E_g(iron diphosphide) = 0.37 eV. How wide is the band gap in aluminum orthophosphate (AlPO4)? It's approximately 8.1 eV. Dinickel phosphide has a band gap of 0 eV. It is a metal. Lanthanum cobalt phosphide oxide (LaCoPO) is a metallic conductor, and has no band gap.